When Ti5RhSb2 (I4/mcm) is measured, the unit cell is a = 10.49 Å.
Researchers measured NiHClO (R-3m, 295 K) and found that its unit cell is a = 3.26 Å, c = 17.01 Å.
Researchers measured Ti0.982Nb0.118Al0.900 (P4/mmm) and found that its unit cell is c = 4.06 Å.
When K2SnAu2S4 (P-1) is measured, the unit cell is 26.8 Å³ per atom.
Researchers measured PN9S (P21/c, 150 K) and found that its unit cell is 16.4 Å³ per atom.
When Na2GaNiF7 (Imma, powder) is measured, the unit cell is a = 7.18 Å, b = 10.24 Å, c = 7.43 Å.
When HfSO (P213) is measured, the unit cell is a = 5.68 Å.
Researchers measured Zn0.939Al0.061O (P63mc, doped, hexagonal wurtzite) and found that its unit cell is a = 3.25 Å, c = 5.21 Å.
Researchers measured Nb3Rh0.10Ir0.90 (Pm-3n) and found that its unit cell is a = 5.13 Å.
Researchers measured Ba3(CdAs2)2 (C2/m, 296 K) and found that its unit cell is a = 17.09 Å, b = 4.61 Å, c = 7.3 Å.
Researchers measured Zn11B8Rh18 (P4/mbm) and found that its unit cell is a = 17.71 Å, c = 2.86 Å, 12.1 Å³ per atom.
Researchers measured ICl3 (P-1) and found that its unit cell is 30.5 Å³ per atom.
When BiH36C6I6N6Cl3 (Cmme, 100 K) is measured, the unit cell is a = 18.83 Å, b = 18.94 Å, c = 9.14 Å, 14.1 Å³ per atom.
When Y2C (R-3m) is measured, the unit cell is a = 3.62 Å, c = 17.96 Å, 22.7 Å³ per atom.
Researchers measured VH14C2N2O2F4 (P-1, 125 K) and found that its unit cell is 8.3 Å³ per atom.
When Ca2Fe2O5 (Pnma) is measured, the unit cell is a = 5.39 Å, b = 14.68 Å, c = 5.64 Å, 12.4 Å³ per atom.
When YTiO3 (Pnma, 290 K) is measured, the unit cell is a = 5.69 Å, b = 7.62 Å, c = 5.34 Å.
When Gd3FeGaS7 (P63, powder) is measured, the unit cell is c = 6.08 Å.
Researchers measured Tl3AsS3 (R3m) and found that its unit cell is a = 9.57 Å, c = 6.99 Å.
Researchers measured BaYbSn3 (Cmce, 293 K) and found that its unit cell is a = 15.87 Å, b = 9.39 Å, c = 17.21 Å, 32.1 Å³ per atom.
When C6H8N2O2S (P21/c, 298 K) is measured, the unit cell is a = 7.95 Å, b = 12.95 Å, c = 7.79 Å.
Researchers measured Ba3Dy2P4S16 (Pbcn, 293 K) and found that its unit cell is a = 19.11 Å, b = 10.26 Å, c = 12.6 Å, 24.7 Å³ per atom.
Researchers measured MgSiN2 (R-3m, powder) and found that its unit cell is a = 2.84 Å, c = 14.56 Å.
Researchers measured Na2AlZnF7 (Imma) and found that its unit cell is a = 7.09 Å, b = 10.09 Å, c = 7.34 Å, 11.9 Å³ per atom.